It takes around 1.31 eV to lift an electron across the band gap of manganese metavanadate.

The band gap of manganese monophosphide is 0 eV, as it is metallic.

The valence and conduction bands of manganese sesquioxide (Mn2O3) are separated by about 0.45 eV.

For Li2MnSn3S8, the band gap is 1.28 eV.